The bandgap is 4.56 eV for Y4AlSiNO8, 0 eV for CeIr2Si2, 0 eV for CeIrAl4Si2, 1.71 eV for SiP, 0 eV for Na2Ba6Si46 and 0 eV for W5Si3.